Ba2WO5 is a wide-gap material whose band gap is 3.9 eV.

Going from rubidium metavanadate to lanthanum oxide, the band gap rises from 3.1 eV to 6.0 eV.

For zinc(II) oxide, E_g = 3.35 eV.

Consider monocalcium ferrite (CaFe2O4), which has a band gap of around 1.9 eV.

E_g(Sr3Sc2Ag2Se2O5) = 2.4 eV.

With a band gap of around 5.47 eV, lithium magnesium germanate is an insulator.

LiAg3(RuO3)2 has a 0.1 eV band gap.

The band gap is 3.84 eV in Li0.031Ni0.969O, against 2.39 eV in Pb2V2Se2O11.